[measured] MnTiO3 (R-3, at 589 nm, in the basal plane): refractive index = 2.48
[measured] CaCl2 (Pnnm, at 589.3 nm, middle principal value): refractive index = 1.605
[measured] Al2O3 (R-3c, at 590 nm, in the basal plane): refractive index = 1.768
[measured] SrClF (P4/nmm, at 589 nm, in the basal plane): refractive index = 1.644
[measured] BaSO4 (Pnma, at 589 nm, least principal value): refractive index = 1.636
[measured] Ca0.405Sr0.336Ba0.259F2 (Fm-3m, at 1539 nm): refractive index = 1.443
[measured] NiCO3 (R-3c, powder, at 589 nm, in the basal plane): refractive index = 1.913
[measured] Mg0.36Zn0.64O (P63mc, in the basal plane): refractive index = 1.785
[measured] BaSiO3 (P212121, at 589 nm, middle principal value): refractive index = 1.674
[measured] GaSe (P-6m2, at 630 nm, in the basal plane): refractive index = 2.993
[measured] Ca2.01B2.00Si0.98Al0.02O7 (P-421m, at 589 nm, in the basal plane): refractive index = 1.7
[measured] Li2CO3 (C2/c, at 589 nm, least principal value): refractive index = 1.428
[measured] HgS (P3221, at 598.5 nm, in the basal plane): refractive index = 2.905
[measured] InP (F-43m, at 1000 nm): refractive index = 3.327
[measured] CdGeP2 (I-42d, at 10600 nm, along c): refractive index = 3.1517
[measured] BaCr0.93S0.07O4 (Pnma, at 589 nm, middle principal value): refractive index = 1.96